| Material | $E_g$ (eV) |
|---|---|
| germanium(IV) selenide (GeSe2) | 2.5 |
| zinc germanium dinitride | 3.3 |
| SrIr4In2Ge4 | 0.25 |
| GePtYb | 0 |